Forbidden gap
- IrSi3: 0 eV
- Ag8SiSe6: 0.97 eV
- TaSi2: 0 eV
- OsSi: 0.34 eV
- VSi2: 0 eV
- Mn5Si3: 0 eV